Ca2FeOsO6 is characterized by a bandgap of approximately 1.2 eV. Ag3AsO4 has a bandgap of 1.55 eV. RbIO3 has a bandgap of about 4.0 eV. The bandgap in ScCuCa0.01O2 amounts to 3.91 eV. $E_g$(LuPO4) = 8.27 eV. The bandgap of NaCu2O2 is around 2.25 eV.